Band gap
- TiTe2: 0 eV
- In2Cu0.9AgTe4: 0.89 eV